How wide is the band gap in NaAu(IO3)4? It's 2.6 eV. For arsenic(II) sulfide, E_g = 2.5 eV.